Energy gap
- NbSn2: 0 eV
- stannic iodate (Sn(IO3)4): 3.96 eV